Bi2Ti4O11
Band gap: 3.24 eV

BiSnSbO6
Band gap: 2.83 eV

Cs3Bi
Band gap: 0.5 eV

Bi2Se3
Band gap: 0.27 eV

KPbBiSe3
Band gap: 0.58 eV

BiPO4 (P21/c)
Band gap: 3.85 eV

CsBiGeS4
Band gap: 2.28 eV

BiPd2
Band gap: 0 eV

Bi2Sn2O7
Band gap: 2.75 eV

BiSbYO4Cl
Band gap: 2.35 eV